Band gap
- RbWTaO6: 3.8 eV
- Rb4GeP4Se12: 2.0 eV
- RbZn2BBr2O3: 5.79 eV
- RbHfCuS3: 1.7 eV
- Rb3Ta2AsS11: 2.21 eV
- RbPb2Nb3O10: 2.6 eV
- Rb2SnCl6: 4.42 eV
- Rb3Cu8Se6: 0 eV
- RbH: 4.91 eV
- RbZn4As3: 0.58 eV